| Crystal | Bandgap (eV) |
|---|---|
| Sn₃PO₅F | 3.62 |
| KPAuSe₃ | 1.93 |
| BaPS₃ | 4.3 |
| tricadmium diphosphide | 0.55 |
| NaTePO₅ | 3.83 |
| ScV0.3P0.7O4 | 3.94 |
| In3As1.989P1.011 | 0.7 |
| LaIrP | 0 |
| rhodium monophosphide | 0 |
| HfOsP | 0 |